Laboratory data

| compound | value [cm-1], measured |
|---|---|
| Bi (R-3m, 295 K): Raman frequency of the host-like Bi-Bi Eg mode with 10% of the Bi replaced by Sb, at room temperature | 72.947 |
| GaN (P63mc, wurtzite): phonon deformation potential a of E2(high) | -850 |
| Al2O3 (R-3c, film): Frequency of the upper infrared-active A2u transverse optical phonon (polarized along c) with all Al replaced by Ga, in corundum Ga2O3 (down from 582.41 cm-1 in pure sapphire) | 547.1 |
| Bi2Se3 (R-3m, nanostructure, 6 layers): Frequency of the lowest interlayer breathing mode (layers moving along c) in a Bi2Se3 sheet 6 quintuple layers thick; it rises as the sheet gets thinner and is absent in the bulk | 6.8 |
| S (R-3, 295 K): Raman frequency of the Eg S-S stretching mode of rhombohedral S6 compressed to 7.9 GPa at room temperature (452 cm-1 at ambient pressure) | 468.5 |
| Cs2SiF6 (Fm-3m, powder, 300 K): Frequency of the F2g Raman line (SiF6 bending) with all Cs replaced by K, i.e. in the cubic end member K2SiF6; up from 407 cm-1 in pure Cs2SiF6. End members only, no mixed crystal was measured | 410 |
| GaP (F-43m, 300 K): Frequency of the middle one of three GaP-like zone-centre TO modes seen in Ga1-xAlxP alloys (samples with x = 0.15 to 0.80); approximate, and only weakly dependent on x | 365 |
| SiO2 (P3221, 293 K): Frequency of the strongest A1 Raman line of alpha-quartz-type Si1-xGexO2 with 93.3% of Si replaced by Ge (x = 0.933), down from 463.6 cm-1 in pure quartz | 443.4 |
| S (R-3, polycrystal, 295 K): Raman frequency of the Eg ring-bending mode of rhombohedral S6 compressed to 8.3 GPa at room temperature (203 cm-1 at ambient pressure in earlier work) | 216.1 |
| MgSiO3 (Pnma, 295 K): Approximate wavenumber above which the ultraviolet absorption edge of Mg0.9Fe0.1SiO3 perovskite lies, tentatively O to Fe3+ charge transfer and not the host's band edge, seen in diamond-anvil-cell runs (it shifts down moderately with pressure) | 25000 |
| HfN (Fm-3m): Position of the optical (nitrogen) Raman band, a phonon density-of-states peak, at 0 GPa: the reference for a series that rises to 576 cm-1 at 32 GPa | 521 |
| CdGeAs2 (I-42d, polycrystal, 295 K): Raman frequency of the third-highest E mode in unsubstituted CdGeAs2 (Zn fraction x = 0 on the Cd site); the same study finds it higher, at 233 cm-1, in ZnGeAs2 (x = 1) | 200 |